Bandgap
- barium dititanate (BaTi2O5): 3.4 eV
- titanium (Ti): 0 eV
- Ti3Se4: 0 eV
- bismuth tetratitanate: 3.24 eV
- potassium tetratitanate (K2Ti4O9): 3.54 eV
- titanium trisulphide (TiS3): 1.07 eV
- KTiNbO5: 3.6 eV
- OsTi: 0 eV
- TiRh3: 0 eV
- Ti4MnBi2: 0 eV